Values from experiment

[experimental] CdH8C4N8Cl2 (P21/c, 298 K): unit cell = 11.85 Å³ per atom
[experimental] SnS (Pnma, film): unit cell = c = 4.328 Å